BaAl₂B₂O₇ exhibits a band gap of 6.19 eV.

BaFe₂(PO₄)₂ has a band gap of 1.5 eV.